Take the band gap of SnS1.74Se0.26 to be 1.92 eV. Sn (white) has no band gap: it is a metal.